Going from Cs3Sb1.48Bi0.52Cl9 to NaCl, the energy gap rises from 2.83 eV to 8.7 eV. The energy gap of Cs₂NaVCl₆ (2.64 eV) is narrower than that of CsPbBrCl₂ (2.88 eV). SiH0.8O0.1Cl0.1 is a semiconductor whose energy gap is 2.53 eV. Another example is RhSeCl, with an energy gap of approximately 1.4 eV.